How wide is the band gap in Ga0.90In0.10Se? It's about 1.92 eV. Tb4O4Se3 is a semiconductor whose band gap is approximately 1.38 eV.